Table 1. Forbidden gap of some solids
Material	E_g (eV)
CaCuO₂	1.5
CaTiO₃	3.5
Ca₂FeOsO₆	1.2
Ca₂Os₂O₇	0.24
CaAl₂Si₂	0
CaRbFe₄As₄	0
CaFe₄Sb₁₂	0
Ca₂Sb₂O₂S₃	2.36
CaCl₂	10.5
SrCaTa₂(NO₂)₂	2.35